Bandgap
- CuGaS0.5Se1.5: 1.87 eV
- CuAlTe2: 2.06 eV
- Cu2V2O7: 2.2 eV
- LiVCuO4: 2.15 eV